KEuSiS₄ is a semiconductor whose band gap is around 1.72 eV. The band gap of Rh₂S₃ is 0.8 eV. MnNb₃S₆ has no band gap: it is a metal. The conduction band of Cu₂MgSn₃S₈ lies 1.65 eV above its valence band. NaSnAsS₄ (E_g = 2.17 eV) is a semiconductor. With a band gap of 1.53 eV, SnS0.8Se1.2 is a semiconductor.